Table 5. Band gap of some solids
Material	Eg (eV)
K3Ta2S11	2.21
Tl2S	1.2
Pb3.0SBr1.2I2.8	2.26
Al2Ag2Bi2S3Cl8	2.2
NdMo6S8	0
Na2BaSnS4	3.27
Er2S3	2.58
AgTlS2	1.1
GeS0.39Se0.61	1.33
ThSO	2.22